Another example is Hg(CNO)2, with a gap of around 4.4 eV.

CsTaN2 is a semiconductor whose gap is 2.2 eV.